| Material | Bandgap (eV) |
|---|---|
| Sr(SbO3)2 | 5.0 |
| SrPtAs | 0 |
| SrIr4In2Ge4 | 0.25 |
| SrBiClO2 | 3.5 |
| Sr2ZnCu2(SO)2 | 2.7 |
| SrEr2S4 | 3.54 |
| SrGa2Te4 | 0.93 |
| Sr2SnS3F2 | 3.06 |
| strontium tantalum oxynitride | 2.1 |
| CsTaWO6 | 3.5 |